Ti0.77Ge0.23O2 has a 3.03 eV bandgap. The bandgap in GeSbBiTe4 amounts to approximately 0.2 eV. Ca6SiGeO2 has a 0.84 eV bandgap. Consider GeSnS3, which has a bandgap of 2.23 eV. In2Ge2O7 is a wide-gap material. Its bandgap is about 4.43 eV. Sr2CdGe2OS6 exhibits a bandgap of 3.13 eV. The bandgap of Ge10Rh4Y5 is 0 eV, as it is metallic. The bandgap of TaGe0.5Si1.5 is 0 eV, as it is metallic. The bandgap in Cu2EuGeSe4 amounts to 1.74 eV. Sr3GeOS4 possesses a bandgap of around 4.1 eV.